| Material | Band-gap energy (eV) |
|---|---|
| Ca3Cu2O4Cl2 | 1.4 |
| Ba3Y4O9 | 5.59 |